The bandgap is 3.2 eV for CaMg2N2, 0.8 eV for Ca3GeO, 12.65 eV for LiCaAlF6, 1.29 eV for Ca3Mn2O7, 3.6 eV for Ba2CaWO6, 1.17 eV for Ba0.928Ca0.072Si2, 1.9 eV for CaFe2O4, 1.55 eV for CaMnO3, 0.65 eV for Ca3AlSb3 and 0.64 eV for Ca5In2Sb6.